[measured] Cr2CoO4 (Fd-3m, film, 40 nm): Ferrimagnetic ordering temperature of a partly relaxed CoCr2O4 film under about 1.5% compressive biaxial strain in the (001) plane (in-plane a = 8.210 A against 8.333 A in bulk); about the same as unstrained bulk: value = 96 K
[measured] Mn5Si3 (P63/mcm, polycrystal): Temperature of the lower magnetic transition, within the antiferromagnetic state, in Mn2Fe3Si3, with 60% of Mn replaced by Fe (62 K without Fe): value = 53 K
[measured] Sb (R-3m): Melting temperature of rhombohedral Sb-I at 5.7 GPa, the dip in the melting curve that is the Sb-I / Sb-II / liquid triple point (the temperature itself, not a shift; lower than at ambient pressure): value = 840 K
[measured] FeRh (Pm-3m, film): Antiferromagnetic-to-ferromagnetic transition temperature (zero field, ±10 K) of a (001) film under in-plane biaxial tension (a = 3.005 A, c/a = 0.985 in the antiferromagnetic phase); lower than the 380 K of a film under compression (c/a = 1.008): value = 340 K
[measured] Mn2AlB2 (Cmmm, powder): Curie temperature (ordering of the ferromagnetic component) with 70% of the Mn replaced by Fe: value = 183.16 K
[measured] CoAs2 (P21/c): Temperature at which CoAs2 changes, on heating at ambient pressure, from the monoclinic arsenopyrite-type structure (P21/c) to the orthorhombic marcasite-type structure (Pnnm): value = 800 K
[measured] TiPt (Pm-3m): Austenite finish temperature of equiatomic TiPt: on heating, the low-temperature orthorhombic B19 (Pmma) phase finishes transforming to the cubic CsCl-type (B2) phase: value = 1331 K
[measured] GdNi2 (Fd-3m): Order-disorder temperature of the Gd vacancies in Gd-deficient Gd(1-x)Ni2 (x given only as between 0 and 0.05): below it the vacancies order into an F-43m superstructure with a doubled cell parameter, above it they are disordered in the cubic Laves phase (Fd-3m): value = 600 K
[measured] CaIrO3 (Cmcm, polycrystal): Temperature of the weak-ferromagnetic transition (order possibly only short-range) with 50% of the Ir replaced by Rh, down from 108 K in undoped CaIrO3: value = 40 K
[measured] ZrO2 (P21/c, polycrystal): Start temperature on heating (As) of the monoclinic-to-tetragonal martensitic transformation in ZrO2 with 1% of Zr replaced by Gd (1 mol% GdO1.5); it falls as Gd is added: value = 1251 K
[measured] Mn2AlB2 (Cmmm, powder): Curie temperature (ferromagnetic order) with 90.4% of the Mn replaced by Fe: value = 264.6 K
[measured] Mn3AlC (Pm-3m, powder): Temperature below which Mn3Ga0.97Al0.03C (Mn3AlC with 97% of the Al replaced by Ga) is antiferromagnetic: transition on cooling from the intermediate magnetic phase, which lies below the ferromagnetic one, to the antiferromagnetic phase: value = 130 K
[measured] Nb3Si (Pm-3n, polycrystal): Superconducting transition temperature (resistive midpoint) of A15 Nb3Si compressed to 88 GPa in a solid, nonhydrostatic medium, down from an onset of about 18 K at ambient pressure: value = 5.2 K
[measured] Al(FeB)2 (Cmmm): Antiferromagnetic Neel temperature with Mn on 87% of the Fe sites: value = 340 K
[measured] CrSiTe3 (R-3, film): Ferromagnetic Curie temperature of CrSiTe3 flakes thicker than 8 nm (uncertainty 1 K), unchanged from the bulk crystal: value = 33 K
[measured] Co3(SnS)2 (R-3m, powder): Ferromagnetic Curie temperature of undoped Co3Sn2S2, the x = 0 reference of the Co3Sn2-xSbxS2 series: value = 172 K
[measured] Ca(FeAs)2 (I4/mmm): Onset temperature of the coupled antiferromagnetic and orthorhombic transition in CaFe2As2 with 2.6% of the Fe replaced by Co, under biaxial compression of the basal (001) plane (not the (110) plane) from bonding to glass; up from about 70 K in the free crystal: value = 125 K
[measured] SrFeO3 (Pm-3m, polycrystal): Ordering temperature (approximate) of the helimagnetic antiferromagnetic phase III, the first to appear on cooling, in cubic Sr1-xLaxFeO3. It stays almost unchanged from that of pure SrFeO3 as La replaces Sr up to x of about 0.1, while the two lower transitions, to the multiple-q helimagnetic phases, fall in temperature: value = 130 K
[measured] U(CoGe)2 (I4/mmm): Néel temperature of undoped UCo2Ge2, the x = 0 reference of the U(Co1-xCux)2Ge2 series; antiferromagnetic order of uranium moments along c, k = (0,0,1): value = 175 K
[measured] Al(FeB)2 (Cmmm, powder): Ferromagnetic Curie temperature with Mn on 9.6% of the Fe sites, down from 292.4 K without Mn: value = 264.6 K
[measured] LiTaO3 (R3c): Ferroelectric Curie temperature of LiTaO3 with 36% of the Ta replaced by Nb, up from 873 K in congruent LiTaO3: value = 1092 K
[measured] Sr2Ni(ClO)2 (I4/mmm, powder): Neel temperature of Sr2NiO2Cl2 (high-spin S = 1 Ni2+, antiferromagnetic correlations within each NiO2 plane), from a small cusp in the magnetic susceptibility that the authors attribute to likely long-range antiferromagnetic order; the spin structure was not determined in this work: value = 210 K
[measured] AlNi3 (Pm-3m, polycrystal): Ferromagnetic Curie temperature of Ni3Al with 30% of the Al replaced by Mn (41.5 K without Mn): value = 335 K
[measured] Al(FeB)2 (Cmmm): Ferromagnetic Curie temperature of Mn-free Fe2AlB2, the reference for the Mn-substituted series: value = 275 K